{"formula": "PbBi4Te7 (P-3m1, by spin- and angle-resolved photoemission)", "source": "experimental", "band topology": "strong"}
{"formula": "CeP (Fm-3m, at 60 K, by soft X-ray angle-resolved photoemission, on a single crystal)", "source": "experimental", "band topology": "trivial"}